Reported measurements

When AgBr (Fm-3m) is measured, the bulk modulus is 37.77 GPa.
Researchers measured Ca1.001Mg0.987Fe0.010Mn0.002C2O6 (R-3) and found that its bulk modulus is 94.1 GPa.
Researchers measured LiAl(SiO3)2 (C2/c) and found that its bulk modulus is 145 GPa.
When Ti0.048Mo0.946C0.006 (Im-3m, 295 K) is measured, the bulk modulus is 254 GPa.
When LiBr (Fm-3m, 4.2 K) is measured, the bulk modulus is 26.3 GPa.
Researchers measured ZnP2 (P43212) and found that its bulk modulus is 62.91 GPa.
Researchers measured Ca2.99Mg0.01Fe1.96Al0.04Si3O12 (Ia-3d) and found that its bulk modulus is 154.5 GPa.
When Co2SiO4 (Pnma) is measured, the bulk modulus is 148.2 GPa.
When Nb (Im-3m, polycrystal) is measured, the bulk modulus is 174.9 GPa.
When Al (Fm-3m, face-centred cubic) is measured, the bulk modulus is 76.9 GPa.
When Mo0.760Ti0.226C0.014 (Im-3m, 295 K) is measured, the bulk modulus is 230 GPa.
When LuFe2O4 (R-3m, powder, 298 K) is measured, the bulk modulus is 138 GPa.
When YbS (Fm-3m, powder) is measured, the bulk modulus is 72 GPa.
When CdS (P63mc) is measured, the bulk modulus is 62 GPa.
When Na2Mg(CO3)2 (R-3) is measured, the bulk modulus is 68.6 GPa.
When Ni3V2O8 (Cmce, powder, orthorhombic kagome staircase, 300 K) is measured, the bulk modulus is 139 GPa.
When Eu2ZnSb2 (P63/mmc, polycrystal) is measured, the bulk modulus is 42 GPa.
When USb2 (P4/nmm, powder, tetragonal anti-Cu2Sb type, 300 K) is measured, the bulk modulus is 68.7 GPa.
Researchers measured BiI3 (R-3, powder, trigonal BiI3-type (hR24)) and found that its bulk modulus is 11.7 GPa.
Researchers measured CaN2 (I4/mmm, powder, 298 K) and found that its bulk modulus is 89 GPa.
Researchers measured Co3C (Pnma) and found that its bulk modulus is 237 GPa.
When Cr2GeC (P63/mmc, powder) is measured, the bulk modulus is 169 GPa.
Researchers measured Mo (Im-3m) and found that its bulk modulus is 260.7 GPa.
When Sc (P63/mmc) is measured, the bulk modulus is 56.6 GPa.